Laboratory data

In the laboratory, C7H4S (P21/c, 293 K) shows a unit cell of 11.53 Å³ per atom.

In the laboratory, CrGeTe3 (R-3, trigonal R-3 layered, hexagonal setting) shows a unit cell of a = 6.827 Å, c = 20.562 Å.

According to lab measurements, NH11NiC5O7S (P21, 293 K) has a unit cell of 9.33 Å³ per atom.

According to lab measurements, Co3SnInS2 (R-3m, powder) has a unit cell of a = 5.314 Å, c = 13.488 Å.